Values from experiment

- Mn2Ga5 (P4/mbm, for Mn): ordered moment (experimental) 1.777 μB
- Sr2DyRuO6 (P21/c, powder, monoclinic B-site ordered double perovskite, for Dy, 3.5 K): ordered moment (experimental) 4.92 μB